| Material | Bandgap (eV) |
|---|---|
| Cu2.07Zn1.06Ge0.86Si0.10Se4 | 1.36 |
| Li2In2GeSe6 | 2.3 |
| Cu2CdGeS3.2Se0.8 | 1.88 |
| Zn0.12Mn0.88Ga2Se4 | 2.65 |
| NbSe3 | 0 |
| CuSe3Br | 2.0 |
| Cu1.96Zn0.99Ge0.28Si0.74Se4 | 1.86 |
| BaFe1.79Se3 | 0.3 |
| Ba3Sc2Cu2Se2O5 | 3.09 |
| Ba2As2Se5 | 1.45 |